| Compound | Band gap (eV) |
|---|---|
| Co2Sc | 0 |
| CoGeTe | 0.6 |
| CoGa2O4 | 3.55 |
| Sr2Co(BO3)2 | 3.5 |